For HgBi₂S₄, Eg = 1.41 eV.

With a band gap of 4.1 eV, BGO (Bi₄Ge₃O₁₂) is a wide-gap material.

Lutetium monobismuthide (LuBi) is metallic, so its band gap is 0 eV.

The band gap of CaBi₃ is 0 eV, as it is metallic.

Beryllia is known to have a band gap of 10.6 eV.

What is the band gap of vanadium dodecaberyllide (VBe₁₂)? It has none, as it is a metal.